OsAsS's band gap is 1.3 eV. It takes about 2.2 eV to lift an electron across the band gap of TlInS2. The conduction band of LaYbS3 lies around 1.6 eV above its valence band. K2Sn2S5 is a semiconductor with a band gap of around 2.36 eV. Ta3PbS6 has a band gap of 0 eV. It is a metal. Consider FeAsS, which has a band gap of approximately 0.78 eV.